Another example is SrTi(PO₄)₂, with an energy gap of approximately 3.6 eV. How wide is the energy gap in Sr₂YTaO₆? It's 4.7 eV. Take the energy gap of Sr₁₈Ge₉O₅S₃₁ to be around 3.61 eV. How wide is the energy gap in Sr₂WO₅? It's approximately 4.0 eV. Sr2Ti0.6Mn0.4O4's energy gap is around 1.8 eV. For SrCo₂Al₉, the energy gap is zero. It takes around 2.01 eV to lift an electron across the energy gap of SrNb₂V₂O₁₁. SrSnP is metallic, so its energy gap is 0 eV. Sr₃MgSi₂O₈ is known to have an energy gap of 5.96 eV. Take the energy gap of SrSn0.8Al0.2O3 to be 4.0 eV.